$E_g$(Mn2As4H32S16N8) = 2.31 eV.

LiZnAs is a semiconductor with a bandgap of 1.51 eV.

For Zn3As2, the bandgap is around 0.93 eV.

For K2SnAs2S6, $E_g$ = 1.89 eV.

FeAs2 has a bandgap of 0.2 eV.

IrSi3As3 has a bandgap of 1.2 eV.